Band-gap energy
- Fe: 0 eV
- Fe3Th7: 0 eV
- In2FeS4: 1.38 eV
- Fe2P: 0 eV
- CaFeSeO (Pnma): 1.83 eV
- Cs2NaFeCl6: 2.07 eV